Cadmium tin phosphide has a 1.17 eV band gap.

AgHgPS4 has a wider band gap (2.63 eV) than iron tetraphosphide (FeP4) (0.32 eV).

Boron monophosphide is characterized by a band gap of approximately 2.0 eV.

Consider Rb2CdP2Se6, which has a band gap of about 2.58 eV.

For Li3GaP2, the band gap is 2.18 eV.